Table 1. Band-gap energy of some solids
Material	$E_g$ (eV)
Li2CoSnS4	2.42
lithium hexathiohypodiphosphate (Li4P2S6)	3.74